The valence and conduction bands of CrNbO4 are separated by 2.39 eV.

Another example is CrI3, with a band gap of approximately 1.2 eV.

Cr5Ru3 is a metallic conductor, and has no band gap.

What is the band gap of CrVO4? It is 2.6 eV.